It takes 3.35 eV to lift an electron across the forbidden gap of Cd2Ta2O7.

Cd0.37Zn0.63Se possesses a forbidden gap of 2.23 eV.

Li2CdGeS4 has a forbidden gap of approximately 3.15 eV.

Cu2CdGeS2.4Se1.6's forbidden gap is 1.75 eV.

Consider CdCr2Se4, which has a forbidden gap of around 1.3 eV.

Going from Cd4P2Cl3 to RbCdCO3F, the forbidden gap rises from 2.21 eV to 5.35 eV.

CsCdCl3's forbidden gap is 4.75 eV.

For Cd0.9716Zn0.0284Te, $E_g$ = 1.53 eV.

Take the forbidden gap of CdTeO3 to be 3.9 eV.